compound	unit cell (experimental)
C4H4NO (C2/c, 133 K)	9.38 Å³ per atom
LaB4 (P4/mbm)	a = 7.324 Å, c = 4.181 Å, 11.21 Å³ per atom
Ba0.9Sr0.1TiO3 (P4mm)	a = 3.983 Å, c = 4.007 Å
LiFe5O8 (P4332)	a = 8.33 Å, 10.32 Å³ per atom
EuGdCuSe3 (Pnma, powder)	a = 10.675 Å, b = 4.097 Å, c = 13.399 Å
BaZrS3 (Pnma, powder)	a = 7.061 Å, b = 9.977 Å, c = 7.014 Å
LiIr3 (Imm2)	a = 2.673 Å, b = 8.695 Å, c = 4.67 Å, 13.57 Å³ per atom
CuO2 (Fmmm)	a = 2.73 Å, b = 7.3 Å, c = 11.4 Å, 18.93 Å³ per atom